Values from experiment

compound, source, temperature slope of the gap [meV/K]
Mg2Sn (Fm-3m), measured, -0.32